{"formula": "CsRe6S8Br3 (P21/c, 293 K)", "source": "lab-measured", "unit cell": "24.45 Å³ per atom"}